Measured properties

composition	value (measured) [T]
FeRh (Pm-3m, film, 295 K): 57Fe magnetic hyperfine field in the antiferromagnetic phase at room temperature, the same for (001) films under biaxial compression (c/a = 1.008, Fe moments in plane) and biaxial tension (c/a = 0.985, Fe moments almost out of plane), and close to the bulk value	25
EuB6 (Pm-3m, 9 K): Magnitude of the 151Eu magnetic hyperfine field in ferromagnetic EuB6 at 9 K under 5 GPa of quasi-hydrostatic compression (not biaxial strain); it rises linearly with pressure to about 33 T just before ferromagnetism collapses near 20 GPa	29.1
SrFeO3 (Pm-3m): Critical magnetic field that turns the helimagnet ferromagnetic in Ba-free SrFeO3, the x = 0 end of Sr1-xBaxFeO3; it falls as Ba replaces Sr, to 0.3 T at x = 1	39
Ni (Fm-3m, film, 10 nm, 295 K): Room-temperature saturation magnetisation mu0*Ms with all Ni replaced by Co (x = 1, still fcc) in a series of 10 nm Ni1-xCox films; it rises almost linearly with x from 0.51 T in pure Ni	1.77
Co (P63/mmc, film, 295 K): Room-temperature saturation magnetization (mu0*Ms) per unit Co volume, induced Pd moment included, of a close-packed Co/Pd multilayer with 4 Å Co (about 2 planes) and 9 Å Pd (about 4 planes) per period; pure Co has 1.76 T	2.69
Sr2CrReO6 (Fm-3m, film, 20 K): Uniaxial magnetic anisotropy field under 0.9% tensile (001) biaxial strain (c/a = 0.991); negative means the moment's easy axis is out of plane, along [001]; the nearly unstrained film (c/a = 1.007) has +18.1 T with an in-plane easy axis	-11
Fe (Im-3m): Change in the 57Fe hyperfine field (not the moment itself) at an Fe atom per Zn atom in its first neighbour shell, in bcc Fe with 3.5 at.% Zn; negative means the field falls from its 32.96 T with no Zn neighbour	-1.6